The band gap of CuIn₅Te₈ is 0.94 eV. For EuAuIn, the band gap is zero. EuRhIn is metallic, so its band gap is 0 eV. YPtIn has no band gap: it is a metal. Sr₂InO₃CuSe is characterized by a band gap of around 1.88 eV. How wide is the band gap in Ba₃In₂Cu₂S₂O₅? It's approximately 1.77 eV. The accepted value for the band gap of Zn₅In₂S₈ is 2.84 eV. Ga1.2In0.8O3's band gap is around 3.82 eV. It takes around 4.2 eV to lift an electron across the band gap of Sr₂InSbO₆. The valence and conduction bands of Ba₃In₂Ag₂Se₂O₅ are separated by 1.44 eV.